What is the band gap of Fe5SiB2? It has none, as it is a metal. CeNi2B2C has no band gap: it is a metal. KB3P2S10 is characterized by a band gap of approximately 3.49 eV. The band gap of YCo3B2 is 0 eV, as it is metallic. B6P has a 3.3 eV band gap. For Zn4B6O12Se, the band gap is 4.42 eV. Eg(LiAlB14) = 1.82 eV. YNi2B2C is a metal (Eg = 0 eV). How wide is the band gap in BS? It's approximately 3.1 eV. The accepted value for the band gap of RbBe2BO3F2 is 8.18 eV.